Measured properties

compound & method & value [GPa] \\
\hline
InAs (F-43m): Pressure at which zinc-blende InAs turns metallic (its band gap closes) on compression, at its first pressure-induced phase transition & experiment & 7.15 \\
Sn3N4 (Fd-3m, powder): Zero-pressure bulk modulus K0 = -V dP/dV of spinel Sn3N4, from a third-order Birch-Murnaghan fit (K0' = 3.97) to the shrinking cell volume under quasi-hydrostatic compression in neon, in which the spinel structure persists to at least 80 GPa & experiment & 191.8 \\
CdTe (P63mc, powder, 294 K): Zero-pressure isothermal bulk modulus of CdTe in the zinc-blende structure (the modulus itself, not a difference from wurtzite), from a Murnaghan fit between 0.4 and 3.1 GPa with K0' = 2.7 & experiment & 44.8 \\
C (Fd-3m, powder): Volume compression of 12C diamond under hydrostatic pressure up to 22 GPa, given as the zero-pressure isothermal bulk modulus K0 = -V dP/dV (positive: volume shrinks as pressure rises) of a Birch-Murnaghan fit with K0' fixed at 4; uncertainty 4 GPa & experiment & 446 \\
V (Im-3m, powder): Pressure at which bcc vanadium begins to distort to a rhombohedral structure on quasi-hydrostatic compression in neon at room temperature, with no detectable volume change & experiment & 61.5 \\
Li2S (Fm-3m): Pressure at which cubic antifluorite Li2S transforms reversibly to the orthorhombic anticotunnite (Pnma) phase under compression (approximate) & experiment & 13 \\
Mn3(SiTe3)2 (P-31c): Approximate pressure at which the thermal activation gap of Mn3Si2Te6 (polaron-hopping fit of resistance, 83.5 meV at ambient pressure) has fallen to zero with rising pressure & experiment & 7 \\
MgF2 (P42/mnm, 300 K): Pressure of the rutile to CaCl2-type (Pnnm) transition of MgF2 at 300 K, from extrapolating the squared orthorhombic strain to zero & experiment & 8.6 \\
Ag2Te (P21/c, powder): Pressure (compression, not biaxial strain) up to which the carrier activation energy rises, read as a widening band gap; room-temperature resistivity peaks there at 3.3 times its ambient value and then collapses & experiment & 1.8 \\
Na2Mg(CO3)2 (R-3): Zero-pressure bulk modulus from the fall of cell volume under hydrostatic pressure in helium up to 13.66 GPa at room temperature (second-order Birch-Murnaghan fit, K' fixed at 4, V0 = 348.6 A^3) & experiment & 71.1 \\
NaFe2As2 (I4/mmm, powder, tetragonal to collapsed tetragonal, 300 K): T to CT isostructural transition & experiment & 4 \\
CO2 (Pa-3, 300 K): Adiabatic bulk modulus of CO2-I under a pressure of 10.19 GPa at 300 K (the value itself, up from 15.15 GPa at a pressure of 1.74 GPa) & experiment & 60.93 \\